Band gap
- IrAsSb: 0.4 eV
- ZnSnSb2: 0.4 eV
- FeSb2Te: 0.27 eV
- Sb1.97Cr0.03Te3: 0.17 eV